Table 5. Band gap of some solids
Material	E_g (eV)
CdFe2O4	2.3
LaFe2As2	0
FeSb2Te	0.27
Ba3FeS4Cl	1.65
UFe4P12	0.05
FeGa2.634Al0.366	0.4
YbFe2Al10	0
FeP2	0.37
BaFe1.79Se3	0.3
Fe2P	0